The band gap is 1.58 eV for RbAgSe4 and 0.82 eV for Ag8SnSe6.